Reported measurements

- Cu0.8Zn0.2SeO3 (Pnma, 295 K): unit cell (lab-measured) a = 5.942 Å, b = 7.408 Å, c = 5.244 Å
- GdCo5 (P6/mmm): unit cell (lab-measured) a = 4.96 Å, c = 3.989 Å, 14.16 Å³ per atom
- SeO2 (P42/mbc, 286 K): unit cell (lab-measured) a = 8.362 Å, c = 5.061 Å, 14.75 Å³ per atom
- NdAl5Ni2 (Immm, polycrystal): unit cell (lab-measured) a = 3.979 Å
- PrCrO4 (I41/amd): unit cell (lab-measured) a = 7.344 Å, c = 6.428 Å, 14.45 Å³ per atom
- CrMn4SiB2 (I4/mcm): unit cell (lab-measured) a = 5.606 Å, c = 10.424 Å
- Ca0.3Sr0.7TiGeO5 (P21/c, 298 K): unit cell (lab-measured) c = 7.192 Å
- Sr0.5Ca0.5WO4 (I41/a, 295 K): unit cell (lab-measured) a = 5.332 Å, c = 11.684 Å
- Al2Cu0.05Zn0.95O4 (Fd-3m, nanostructure): unit cell (lab-measured) a = 8.055 Å
- TmGa2Pd (Cmcm): unit cell (lab-measured) a = 4.354 Å, b = 9.979 Å, c = 6.574 Å, 17.85 Å³ per atom
- PbWO4 (I41/a, 1 K): unit cell (lab-measured) a = 5.46 Å, c = 12.002 Å, 14.91 Å³ per atom
- HoGa2 (P6/mmm): unit cell (lab-measured) a = 4.195 Å, c = 4.038 Å, 20.51 Å³ per atom